Measured properties

composition	Young's modulus (lab-measured) [GPa]
Ti (P63/mmc)	116
Ce0.9Nd0.1O1.95 (Fm-3m, doped, cubic fluorite)	219
Pu0.9764Ga0.0236 (Fm-3m, 14.63 K)	51.39
Ir (Fm-3m)	528
Ti0.81W0.19C (Fm-3m)	483
Cu3Sn (Cmcm)	134.2
Ti3AlC2 (P63/mmc, 295 K)	297.5
Nb2O5 (P2/m, polycrystal, 295 K)	154.5
TiB2 (P6/mmm, 300 K)	583.5
Ni (Fm-3m)	218
Ti0.23V0.77C (Fm-3m)	441
Fe3Si (Fm-3m, polycrystal, 293 K)	200
Nd2Si2O7 (P41, ceramic, type A, 300 K)	153
Ti0.38Ta0.53V0.09C (Fm-3m)	542
Ni0.909W0.091 (Fm-3m)	231
TaC0.98 (Fm-3m, 300 K)	567
Ta (P42/mnm, film)	188
Zr3N4 (Pnma, film)	171.5
Cu2O (Pn-3m)	30.12
Al0.8Co6.32W0.88 (Pm-3m, 5 K)	260
Ta0.9V0.1C (Fm-3m)	490
LiCoO2 (R-3m)	198
SnO2 (P42/mnm)	262
Nb0.5Hf0.5B2 (P6/mmm, 97.4% dense)	586
Ti0.44Al0.56 (P4/mmm, gamma TiAl, L1_0)	182
La2Zr2O7 (Fd-3m, powder)	239
Al(FeB)2 (Cmmm, 298 K)	264.5
ZrC (Fm-3m, ceramic, cubic)	406.7
CoCu2SnS3Se (I-42m, 97% dense, 295 K)	62.4
Gd2Zr2O7 (Fd-3m, powder)	205
Ni0.87Cu0.13 (Fm-3m, film)	195
Ho (P63/mmc)	65.2